Mg(ScSe₂)₂
Forbidden gap: 2.3 eV

ScRh₂
Forbidden gap: 0 eV

Cu₃ScS₃
Forbidden gap: 1.86 eV

ZnSc2S2.8Se1.2
Forbidden gap: 1.83 eV

PtSc
Forbidden gap: 0 eV

scandium(III) phosphate (ScPO₄)
Forbidden gap: 7.2 eV